Mg3Sb1.2Bi0.8 and BaBiSe₃ have band gaps of 0.24 and 0.9 eV, respectively.